FeGa2.634Al0.366 has a 0.4 eV band gap. How wide is the band gap in Y3GaO6? It's about 5.49 eV. The band gap in BiGaTeO6 amounts to 3.49 eV. Cs2Ga2Se5 has a 2.08 eV band gap. In0.14Ga0.86Sb is known to have a band gap of 0.55 eV. Ga0.51In0.49P (E_g = 1.9 eV) is a semiconductor. GaP possesses a band gap of around 2.26 eV. LiGaSe2 has a wider band gap (3.57 eV) than GaS (2.5 eV). CeGa2 is metallic, so its band gap is 0 eV.